| Material | Eg (eV) |
|---|---|
| Hg₃Te₂Br₂ | 2.7 |
| mercuric oxide (HgO) | 2.2 |
| Hg₂Ta₂O₇ | 1.8 |
| Hg₃S₂Cl₂ | 2.56 |
| CsHgGdSe₃ | 2.54 |
| Cd0.2995Hg0.7005Te | 0.23 |
| HgGaInS₄ | 2.41 |
| Hg0.85Mn0.15Se | 0.41 |
| HgEuGeSe₄ | 1.97 |
| Hg₂Mg | 0 |